Measured properties

By experiment, one obtains for Cr0.92Mo0.08Si2 (P6222, 94% dense) a unit cell of a = 4.439 Å, c = 6.376 Å.
By experiment, one obtains for Sr(AlH4)Cl (Pmn21, powder, orthorhombic, PbCl(ReO4) type, 300 K) a unit cell of a = 5.23 Å, b = 9.1 Å, c = 4.32 Å.
By experiment, one obtains for CaH2C2O4 (P43212, 100 K) a unit cell of a = 6.801 Å, c = 9.22 Å, 11.85 Å³ per atom.
By experiment, one obtains for Zr0.8868Sc0.1132O1.9434 (P42/nmc, nanostructure) a unit cell of c = 5.102 Å.
Measurements on Ba2H3NO6 (P-62m, 150 K) yield a unit cell of a = 6.907 Å, c = 3.803 Å, 13.09 Å³ per atom.
By experiment, one obtains for C9H14NCdBr2I (Ama2, powder, orthorhombic, 1D hybrid, 300 K) a unit cell of a = 13.139 Å, b = 14.891 Å.
By experiment, one obtains for TiPd3 (Pm-3m) a unit cell of a = 3.82 Å, 13.94 Å³ per atom.
By experiment, one obtains for SbCl5 (P21/c) a unit cell of 27.27 Å³ per atom.
Measurements on Li2GaAu (F-43m) yield a unit cell of a = 6.188 Å.
By experiment, one obtains for Na2VTi(PO4)3 (R-3c, powder, NASICON rhombohedral, hexagonal setting) a unit cell of a = 8.599 Å, c = 21.818 Å.
By experiment, one obtains for FeSbS (P21/c) a unit cell of a = 6.049 Å, b = 5.934 Å, c = 6.051 Å.
By experiment, one obtains for C12H12Fe2N6O4S2 (P-1) a unit cell of a = 6.386 Å, b = 7.09 Å, c = 10.604 Å.
By experiment, one obtains for HfFeSi (Pnma, powder) a unit cell of c = 7.155 Å.
By experiment, one obtains for SnH6Cl4O3 (P21/c, 150 K) a unit cell of 14.96 Å³ per atom.
Measurements on Nb1.128Se2 (R3m, 3-layer polytype, 293 K) yield a unit cell of a = 3.472 Å, c = 18.86 Å.
Measurements on HgSe (F-43m) yield a unit cell of a = 6.084 Å, 28.15 Å³ per atom.